Table 5. Bandgap of some solids
Material	$E_g$ (eV)
Cu2GeS1.8Se1.2	1.43
Li₂BaGeSe₄	2.4
Ag₂GeO₃	1.8
EuCdGeS₄	2.5
Ca₃Ir₄Ge₁₃	0
K₄GeSe₄	2.46
Zr₅Ge₃	0
CaGe₃	0
EuPt₄Ge₁₂	0
Tm(FeGe)₂	0